Band gap
- KEuPSe₄: 1.88 eV
- CsHfCuSe₃: 1.2 eV